What is the band gap of NaSc(SeO3)2? It is 5.5 eV. $E_g$(NaIn0.9Fe0.1O2) = 2.8 eV.